Band-gap energy
- Te2V2O9: 2.0 eV
- CsGeB3O7: 5.76 eV
- ScV0.6P0.4O4: 3.2 eV
- Nd2SO2: 4.28 eV
- Ce2TeO2: 2.1 eV
- CrFeO3: 1.67 eV
- LuFe2O4: 0.5 eV
- RbPbCO3F: 4.1 eV
- LiBiO3: 1.63 eV
- Sr2Ta2O7: 4.6 eV